For RhY3, the bandgap is zero.

What is the bandgap of Rh17S15? It has none, as it is a metal.

For La2Rh3Si5, the bandgap is zero.

URhGe has a bandgap of 0 eV. It is a metal.

The bandgap of CeRhIn5 is 0 eV, as it is metallic.

The bandgap of Sc6RhTe2 is 0 eV, as it is metallic.

CeRh3B2 is a metallic conductor, and has no bandgap.

BaRh2 has a bandgap of 0 eV. It is a metal.

For RhI3, the bandgap is about 1.2 eV.

RhTe2 is a metal ($E_g$ = 0 eV).